Measured properties

[experimental] K2HgCl4 (Pnma): unit cell = a = 11.6 Å, b = 8.9 Å, c = 8.3 Å, 30.60 Å³ per atom
[experimental] LaGaO3 (Pnma, 295 K): unit cell = c = 5.524 Å
[experimental] Ti0.90Cr1.98Mo0.12 (Fd-3m): unit cell = a = 6.925 Å
[experimental] Cu2GeSe2.4S0.6 (Imm2): unit cell = a = 11.734 Å, b = 3.927 Å, c = 5.441 Å